Band gap
- InOOH: 3.7 eV
- Ba2ZnTeO6: 3.52 eV
- MnO: 3.6 eV
- Ce4Se3O4: 1.69 eV
- BaTaO2N: 1.8 eV
- SrGe2O3S2: 3.73 eV